Lithium bismuthate is known to have a band gap of approximately 1.63 eV.

Bismuth tellurium bromide (BiTeBr) has a 0.62 eV band gap.

For AgBi2, the band gap is zero.

For CuBiS2, the band gap is approximately 1.65 eV.

Bismuth thiobromide and Bi2Pd(SeO3)4 have band gaps of 1.88 and 2.06 eV, respectively.

For LaBiSSeO, the band gap is about 0.5 eV.

Going from Cs3Bi0.96Sb1.04Br9 to Hg4BiSe2Cl5, the band gap rises from 2.47 eV to 2.53 eV.

BiGaTeO6 (Eg = 3.49 eV) is a wide-gap material.